compound, source, bulk modulus [GPa]
"PtAs2 (Pa-3, powder, cubic pyrite)", measured, 224
"BN (F-43m, ceramic, zincblende)", measured, 401
"C (P63/mmc, graphite)", measured, 33.8
"Mg0.943Fe0.045Al0.023Si0.988O3 (Pnma, doped, orthorhombic perovskite (Pbnm), 300 K)", measured, 244